Experimental results

Researchers measured Ba2MgSi2O7 (C2/c, from compiled spectroscopic data) and found that its Eu2+ Stokes shift is 0.37 eV.